BaZrS3
Forbidden gap: 1.81 eV

Os2Zr
Forbidden gap: 0 eV

ZrS2
Forbidden gap: 1.68 eV

CsCuZrS3
Forbidden gap: 1.42 eV